Values from experiment

Task: give the experimental result for GdAuSn (P63mc).
Answer: unit cell a = 4.66 Å, c = 7.43 Å